Values from experiment

Sm3Sb4Pt7 (C2/m) | experimental | unit cell 20.1 Å³ per atom
KF (Fm-3m, 298 K) | experimental | unit cell a = 5.34 Å
YAs (Fm-3m) | experimental | unit cell a = 5.79 Å, 24.2 Å³ per atom
Fe0.45Co0.55Si (P213, cubic B20, 300 K) | experimental | unit cell a = 4.47 Å